Measured properties

formula, source, unit cell
"C2H3ON6 (P21, 150 K)", lab-measured, 10.1 Å³ per atom
"FeH12C2S2N6O8F (C2/c, 293 K)", lab-measured, 9.7 Å³ per atom
"MgNi3C0.978 (Pm-3m, 295 K)", lab-measured, a = 3.81 Å
"NaMnSnO4 (Pnma, 298 K)", lab-measured, "a = 9.43 Å, b = 3.03 Å, c = 11.11 Å"
"C6H6 (Pbca, 150 K)", lab-measured, "a = 6.91 Å, b = 7.48 Å, c = 9.56 Å"
CaSnO3 (Pm-3m), lab-measured, "a = 3.8 Å, 11.0 Å³ per atom"
"MgCrH22O15 (P-1, 10 K)", lab-measured, 9.3 Å³ per atom
SiSe2 (Ibam), lab-measured, c = 5.81 Å
"CoH16C6N2Cl4 (C2/c, 293 K)", lab-measured, 11.0 Å³ per atom
Sn4Se3S5 (P-3m1), lab-measured, c = 6.01 Å
U2Rh2In (P4/mbm), lab-measured, c = 3.6 Å
Ge0.6Sn0.4Te (R3m), lab-measured, c = 10.76 Å